Experiments find that NbS2 (R3m, 3-layer polytype, powder) has a unit cell of a = 3.333 Å. Experiment gives CuC2N7H6Cl (P21/c, 293 K) a unit cell of 11.24 Å³ per atom. Experiments find that Fe1.8738Al0.1262O3 (R-3c) has a unit cell of a = 5.025 Å, c = 13.753 Å. Experiment gives Sb1.85Cr0.15Te3 (R-3m, film) a unit cell of c = 30.395 Å.